Some typical values of the band gap are 3.5 eV for gadolinium titanate, 1.28 eV for yttrium manganate (YMnO₃), 4.8 eV for scandium orthoniobate (ScNbO₄) and 3.9 eV for Ca2.5Sr0.5Ti2O7.